The band gap is 0.88 eV for RbSb, 1.4 eV for Pb7Sb8S19, 0.8 eV for CdGa4Sb4Te, 4.5 eV for Ca2InSbO6, 0.58 eV for Ge8Sb2Te11, 0.18 eV for Bi0.6Sb1.4Te3, 0 eV for NiMnSb, 1.3 eV for NaSbSe2, 0.56 eV for ZnSb and 1.8 eV for Tl3SbS3.